Some typical values of the band gap are 1.8 eV for Bi2O2NCN, 6.4 eV for LiSi2N3, 2.46 eV for C18H14N2O2S2 and 2.8 eV for LaZrO2N.